ThBe₁₃ has a band gap of 0 eV. It is a metal.

Os₃Th₇ is a metallic conductor, and has no band gap.

For Ni₃Th₇, the band gap is zero.

ThB is a metallic conductor, and has no band gap.